Forbidden gap
- NaInSnS₄: 2.4 eV
- K₂Zn₃S₄: 3.7 eV
- Nd₄(GeS₄)₃: 2.62 eV
- HgIn₂S₄: 2.0 eV
- Y₂S₃: 2.58 eV
- PdS₂: 0.7 eV